Laboratory data

When HfS1.81Te0.19 (P-3m1) is measured, the band gap is 0.88 eV.
Researchers measured C22H14 (P-1, film, 10 nm, transport gap from low-energy inverse photoemission onset and published UPS onset) and found that its band gap is 2.3 eV.
Researchers measured Mg2Ge0.2Si0.8 (Fm-3m, intrinsic resistivity against temperature) and found that its band gap is 0.79 eV.
Researchers measured Cu2BaGeSe4 (P31, film, trigonal, optical absorption derived from EQE, 300 K) and found that its band gap is 2.03 eV.